The conduction band of CsIO3 lies approximately 4.2 eV above its valence band. Tl2TeI6 is known to have a gap of around 1.47 eV. Cs2SnI3Br3's gap is around 1.43 eV. The valence and conduction bands of Tm(IO3)3 are separated by about 4.1 eV.